Experimental results

composition, source, heat capacity [J/(mol K)]
"Se (P3121, 298.15 K)", measured, 25.4
"ZnSO4 (Pnma, 298.15 K)", measured, 99.06
"Ti0.33333Si0.66667 (Fddd, 298.15 K)", measured, 22
"Li2Si2O5 (Ccc2, powder, 298.15 K)", measured, 144.7
"As2Se3 (P21/c, 298.15 K)", measured, 121.4
"BaPd2As2 (P4/mmm, 300 K)", measured, 124
"Bi2O3 (P21/c, 298.15 K)", measured, 113.4
"ErMnO3 (P63cm, 298 K)", measured, 104.8
"Na2ZrO3 (C2/c, powder, 298.15 K)", measured, 125.9
"RbCl (Fm-3m, 300 K)", measured, 52.3
"LiAlH4 (P21/c, 298.15 K)", measured, 83.22
"C2H5NO2 (P21/c, 298.15 K)", measured, 99.13
"W (Im-3m, 298.15 K)", measured, 24.3
"NaOH (Cmcm, 298.15 K)", measured, 59.52
"NiP2 (Pa-3, ceramic, cubic pyrite type, 303.64 K)", measured, 66.96